Measured properties

- P (Cmce, orthorhombic black phosphorus): elastic constant C22 (experimental) 70 GPa
- Bi2Fe4O9 (Pbam, 295 K): elastic constant C22 (experimental) 141 GPa